CuY3GeS7 is a semiconductor whose forbidden gap is 2.12 eV. What is the forbidden gap of Cu2MnGeS4? It is 2.21 eV. CuSnCrS4 is characterized by a forbidden gap of approximately 0.9 eV. For CuLaPbS3, the forbidden gap is around 1.5 eV. The accepted value for the forbidden gap of Cu2GeS2.4Se0.6 is 1.57 eV. CuGa0.95In0.05S2 is a semiconductor whose forbidden gap is about 2.41 eV. Copper(I) iodide is a semiconductor with a forbidden gap of around 3.0 eV. Cu2ZnSn0.5Si0.5S4 is a semiconductor. Its forbidden gap is 1.7 eV. BaCu3GaS4 exhibits a forbidden gap of about 2.2 eV. CsCuS6 is a semiconductor. Its forbidden gap is about 2.2 eV.